What is the band gap of SbSBr? It is 2.22 eV. IrSb₂ possesses a band gap of 0.98 eV. E_g(Co(SbO₃)₂) = 1.82 eV. Al0.2Ga0.8Sb possesses a band gap of approximately 0.94 eV.